BT2
Gap: 3.4 eV

trititanium tetranitride (Ti3N4)
Gap: 0.93 eV

titanium(III) oxybromide (TiOBr)
Gap: 1.65 eV

BaTi(PO4)2
Gap: 3.8 eV

Cs2Sn0.25Ti0.75Br6
Gap: 1.81 eV

Ti2InN
Gap: 0 eV